Reported measurements

| composition | value [K], measured |
|---|---|
| SnSe (Pnma): Temperature at which the continuous displacive Pnma-to-Cmcm transition is complete on heating, with 9% of the Sn replaced by Pb in Na-doped SnSe; Pb lowers it from about 800 K in the Pb-free hole-doped crystal | 748 |
| Hf(MnSn)6 (P6/mmm, powder): Temperature below which the collinear antiferromagnetic order of Mn (k = 0,0,1/2) turns into an incommensurate helix along c (k = 0,0,0.481 at 2 K) | 65 |
| Cr2CdS4 (Fd-3m): Curie temperature of CdCr2S4: the Cr spins order ferromagnetically (parallel) below it and are paramagnetic above it | 84.6 |
| LaVO3 (Pnma): Neel temperature: on cooling, the paramagnet orders as a C-type antiferromagnet (V spins antiparallel within the Pnma ac planes, parallel along Pnma b) | 143 |
| CuInSe2 (I-42d, powder): Cu/In order-disorder temperature (chalcopyrite order below, cation-disordered sphalerite above) of CuInSe2 in equilibrium with Cu2Se and Cu, from the crossing of the two phases' measured Gibbs energy lines | 1025 |
| MnGaNiRu (F-43m, polycrystal): Cluster-glass freezing temperature (approximate onset of ZFC-FC irreversibility, no long-range magnetic order) of site-disordered MnRuNiGa with no Ru replaced by Fe (x = 0) | 48 |
| TiCoO3 (R-3, polycrystal): Antiferromagnetic ordering (Néel) temperature of CoTiO3 with 20% of the Co replaced by Ni (38 K with no Ni) | 32 |
| Sr2Fe2O5 (Ima2, powder): Néel temperature of brownmillerite Sr2Fe2O5: antiferromagnetic order of the Fe spins below it, paramagnetic above | 692 |